TlSbP2S6
Band gap: 2.34 eV

Li3Sb (hexagonal)
Band gap: 1.0 eV

RuSb2Te
Band gap: 1.2 eV

palladium diantimonide
Band gap: 0 eV